| compound | elastic constant C11 [GPa], experimental |
|---|---|
| As (R-3m, 295 K) | 123.6 |
| Si (Fd-3m, diamond) | 165 |
| Fe3Al (Fm-3m) | 179 |
| Fe1.025Ni0.975 (Fm-3m) | 212 |